Values from experiment

C6H3N2 (P-1, 150 K) by measurement -> unit cell 10.86 Å³ per atom
Y3Ru2Ge3 (Cmcm) by measurement -> unit cell a = 4.248 Å, b = 10.767 Å, c = 13.894 Å
H2C3S2 (P-1, 100 K) by measurement -> unit cell 14.46 Å³ per atom
CdPt(CN)6 (Fm-3m, 300 K) by measurement -> unit cell a = 10.929 Å
Cs2HgO2 (I4/mmm) by measurement -> unit cell a = 4.35 Å, c = 14.51 Å, 27.46 Å³ per atom
CsP(HO2)2 (P21/m, 200 K) by measurement -> unit cell a = 7.899 Å, b = 6.325 Å, c = 4.89 Å
CeMo16O44 (R-3, 293 K) by measurement -> unit cell a = 10.78 Å, c = 27.586 Å, 15.17 Å³ per atom
H10C5S2N2O4F6 (P21/c, 133 K) by measurement -> unit cell 11.18 Å³ per atom
C10H4NS2 (P21, 298 K) by measurement -> unit cell 12.16 Å³ per atom
Tm2Mn2O7 (Fd-3m) by measurement -> unit cell a = 9.852 Å
CO2 (Pa-3, 150 K) by measurement -> unit cell a = 5.624 Å, 14.82 Å³ per atom
VSe2 (P-3m1) by measurement -> unit cell a = 3.361 Å, c = 6.101 Å
TcBr4 (Pbca, 157 K) by measurement -> unit cell a = 6.324 Å, b = 12.178 Å, c = 14.74 Å, 28.38 Å³ per atom
RuS1.95 (Pa-3) by measurement -> unit cell a = 5.624 Å
Sr2AuN (Cmcm) by measurement -> unit cell a = 3.79 Å, b = 19.005 Å, c = 5.244 Å, 23.61 Å³ per atom
Na3Si3SnO9F (C2/m, 273 K) by measurement -> unit cell 13.11 Å³ per atom
SrN2 (I4/mmm, powder, 298 K) by measurement -> unit cell a = 3.805 Å, c = 6.296 Å
La2CrO6 (C2/c, powder) by measurement -> unit cell a = 14.319 Å, b = 4.401 Å, c = 8.482 Å
Ga2Te3 (F-43m) by measurement -> unit cell a = 5.87 Å
CeIrSi (P213, powder, cubic LaIrSi type) by measurement -> unit cell a = 6.295 Å
Be4N6O19 (P3) by measurement -> unit cell a = 13.638 Å, c = 6.475 Å, 11.99 Å³ per atom
CdHg2SeO6 (P-1) by measurement -> unit cell a = 6.91 Å, b = 7.179 Å, c = 7.456 Å
LaCuTeO (P4/nmm, 153 K) by measurement -> unit cell a = 4.178 Å
Sr2NbFeO6 (I4/m) by measurement -> unit cell a = 5.608 Å, c = 7.966 Å
ZrP (P63/mmc, powder) by measurement -> unit cell a = 3.684 Å, c = 12.554 Å
ZnSnSb2 (F-43m) by measurement -> unit cell a = 6.285 Å
BH4CN (P-1, 100 K) by measurement -> unit cell 7.76 Å³ per atom
Rb14ZnGe16 (Pmn21, 150 K) by measurement -> unit cell a = 20.872 Å, b = 7.21 Å, c = 14.443 Å, 35.06 Å³ per atom
SrHoCuTe3 (Cmcm, 293 K) by measurement -> unit cell a = 4.331 Å
ZrTe5 (Cmcm, orthorhombic Cmcm) by measurement -> unit cell a = 3.98 Å, b = 14.5 Å, c = 13.72 Å
Ba2CaWO6 (I4/m) by measurement -> unit cell a = 5.937 Å, c = 8.402 Å, 14.81 Å³ per atom
TcCl3 (R-3m, 140 K) by measurement -> unit cell a = 10.104 Å, c = 20.12 Å, 24.70 Å³ per atom